| Compound | Eg (eV) |
|---|---|
| CuSCN | 3.5 |
| C₁₆H₂₄Cl₄CuN₂ | 2.53 |